Reported measurements

Task: give the experimental result for LiO4SiY (P21/c, from the absorption and Stokes shift).
Answer: Ce3+ emission energy 3.11 eV

Q: What Ce3+ emission energy has been measured for YPO4 (I41/amd, from the absorption and Stokes shift)?
A: 3.72 eV.